compound	value (experimental) [muB per Ce]
CeIn5Rh (P4/mmm, 1.5 K): Volume-averaged Ce moment at 1.5 K of the commensurate (1/2, 1/2, 1/2) antiferromagnetic component, one of two coexisting orders, with 70% of Rh replaced by Co	0.29